Reported measurements

Experiment gives SrH2C2O4 (P41212, 334 K) a unit cell of a = 7.136 Å, c = 9.591 Å, 13.57 Å³ per atom.
Experiments find that CeRhGe3 (I4mm) has a unit cell of a = 4.402 Å, c = 9.993 Å.
Experiments find that Te3W2Se4Cl8O2 (Cc) has a unit cell of 25.97 Å³ per atom.
Experiments find that Ba2TbBiO6 (C2/m, powder) has a unit cell of b = 6.081 Å.
Experiment gives KAg3Se2 (C2/m) a unit cell of a = 16.61 Å, b = 4.384 Å, c = 8.759 Å.
Experiment gives H12PtC4S2Cl2O2 (P21/c, 120 K) a unit cell of 11.44 Å³ per atom.
Experiments find that MgCu2TeO12 (P-31m) has a unit cell of a = 5.316 Å, c = 9.719 Å, 14.87 Å³ per atom.
Experiments find that CuBi0.92Pb0.08TeO (P4/nmm) has a unit cell of a = 4.04 Å, c = 9.613 Å.
Experiments find that C8H5N4NaO4 (P-1, 296 K) has a unit cell of 11.84 Å³ per atom.
Experiments find that Ba5Cd2Sb4O2 (C2/m, 200 K) has a unit cell of 29.47 Å³ per atom.
Experiment gives K2NaIn0.98Ce0.02F6 (Fm-3m) a unit cell of a = 8.547 Å.
Experiments find that ZnTe (F-43m) has a unit cell of a = 6.1 Å.
Experiments find that Er2NiSi3 (P6/mmm, 295 K) has a unit cell of c = 3.972 Å.
Experiments find that C8H10Cl2O2Ru (P-1, 150 K) has a unit cell of 10.18 Å³ per atom.
Experiments find that C8H7Co2O6P (Cc, 293 K) has a unit cell of 9.93 Å³ per atom.
Experiments find that Ag2.04Hg1.01As0.01S1.94 (P21/c) has a unit cell of a = 4.038 Å, b = 8.006 Å, c = 6.582 Å.